The band gap of BaZnGeSe4 is 2.46 eV. The valence and conduction bands of KBa2SnS4Cl are separated by 2.3 eV. E_g(Ba2InO3F) = 4.28 eV. Ba2BiInS5 has a band gap of 1.55 eV.